Experimental results

PbS0.5Se0.5 (Fm-3m) by measurement -> unit cell a = 6.03 Å
NaBiO3 (R-3) by measurement -> unit cell a = 5.56 Å, c = 16.02 Å, 14.3 Å³ per atom
SbH14C5N2Cl5 (P212121, 293 K) by measurement -> unit cell a = 7.75 Å, b = 10.77 Å, c = 16.32 Å, 12.6 Å³ per atom
CeInCu2 (Fm-3m) by measurement -> unit cell a = 6.79 Å, 19.6 Å³ per atom
BaZnPF (P4/nmm, powder) by measurement -> unit cell a = 4.16 Å
AlVFeMn (Fm-3m, polycrystal, 295 K) by measurement -> unit cell a = 5.82 Å
K2.64Cs0.36SiF7 (P4/mbm) by measurement -> unit cell a = 7.77 Å, c = 5.56 Å
WSCl4 (P21/c) by measurement -> unit cell 25.9 Å³ per atom